Consider Cs2ZnGe3Se8, which has an energy gap of around 2.31 eV.

Hg2GeSe4 exhibits an energy gap of 1.17 eV.

Consider ZrGeTe4, which has an energy gap of about 0.5 eV.

The conduction band of LiGe2N3 lies 4.16 eV above its valence band.